Experiment gives Cs2AgBiBr6 (Fm-3m, cubic double perovskite, optical absorption, 300 K) a band gap of 1.87 eV.
Experiment gives Cs(Bi2Te3)2 (C2/m, powder, infrared diffuse reflectance, 295 K) a band gap of 0.1 eV.
Experiment gives GdScS3 (Pnma, optical band gap) a band gap of 2.1 eV.
Experiments find that VO2 (P21/c, film, monoclinic M1, UV-vis-NIR reflectance) has a band gap of 0.64 eV.
Experiment gives BiOI (P4/nmm, powder, tetragonal, UV-vis diffuse reflectance) a band gap of 1.83 eV.
Experiments find that Al0.44In0.56P (F-43m, Cathodoluminescence with electron-microprobe composition, 300 K) has a band gap of 2.33 eV.
Experiments find that Ba2NiWO6 (Fm-3m, powder, UV-visible diffuse reflectance) has a band gap of 3.2 eV.
Experiment gives In0.525Ga0.475As (F-43m, zinc blende, photoluminescence, 300 K) a band gap of 0.74 eV.
Experiment gives AlAs (F-43m, zinc blende, photoresponse of surface barrier contact) a band gap of 2.1 eV.
Experiments find that Ca3Fe2Cl2O5 (I4/mmm, ellipsometry) has a band gap of 2.08 eV.
Experiment gives Al0.95Ga0.05As0.56Sb0.44 (F-43m, photocurrent spectrum) a band gap of 1.61 eV.
Experiments find that Cd0.9Zn0.1Te (F-43m, photoluminescence, 4.5 K) has a band gap of 1.67 eV.
Experiments find that ScV0.6P0.4O4 (I41/amd, diffuse reflectance, 295 K) has a band gap of 3.2 eV.
Experiments find that MoO3 (Pnma, orthorhombic alpha-MoO3) has a band gap of 3.2 eV.
Experiment gives EuCu2GeS4 (P3221) a band gap of 2.32 eV.
Experiments find that Zn0.70Mg0.30O (P63mc) has a band gap of 3.9 eV.
Experiments find that CuGa0.74In0.26Te2 (I-42d, optical absorption) has a band gap of 1.24 eV.
Experiments find that CdIn2S4 (Fd-3m, electrical measurements, 0 K) has a band gap of 2.2 eV.
Experiment gives BiOBr (P4/nmm, powder, tetragonal layered BiOBr, UV-visible diffuse reflectance) a band gap of 2.79 eV.
Experiments find that ThSeO (P4/nmm, single-crystal optical absorption) has a band gap of 1.65 eV.
Experiments find that Zn0.98Ga0.02O (P63mc, film, Tauc plot from transmittance) has a band gap of 3.28 eV.
Experiments find that Bi(SbTe2)3 (R-3m, optical absorption edge, 300 K) has a band gap of 0.22 eV.
Experiments find that TiO2 (Pbca, nanostructure, UV-visible absorption) has a band gap of 3.38 eV.
Experiments find that InTe (P63/mmc, film, 2 layers, scanning tunnelling spectroscopy) has a band gap of 1.8 eV.
Experiments find that GaTe (C2/m, nanostructure, 4 layers, room-temperature photoluminescence peak) has a band gap of 1.67 eV.
Experiment gives Bi0.901Sb0.099 (R-3m, angle-resolved transverse magnetoresistance, 1.4 K) a band gap of 0.01 eV.
Experiments find that Ni0.99Al0.01O (R-3m, film, optical transmission) has a band gap of 3.67 eV.
Experiments find that Na0.0389Ti0.9611O2 (I41/amd, nanostructure, UV-visible absorption) has a band gap of 3.32 eV.
Experiment gives Ca2FeClO3 (P4/nmm, ellipsometry) a band gap of 2.19 eV.
Experiments find that Na3In2P3 (Cmc21, powder, UV-Vis reflectance) has a band gap of 1.27 eV.
Experiments find that BiOCl (P4/nmm, nanostructure, tetragonal BiOCl (matlockite type), UV-Vis diffuse reflectance) has a band gap of 3.43 eV.
Experiment gives PbGa6Te10 (P3221, optical band gap) a band gap of 1.35 eV.